The band gap is 2.03 eV in Hg2TeBr3, against 1.28 eV in Tl2HgGeSe4.

The band gap of Hg3AsSe4Br is 2.1 eV.

Hg4BiSe2Cl5 (Eg = 2.53 eV) is a semiconductor.

Hg3Bi2S2Cl8 has a 3.26 eV band gap.

For Tl2Hg3Se4, Eg = 1.57 eV.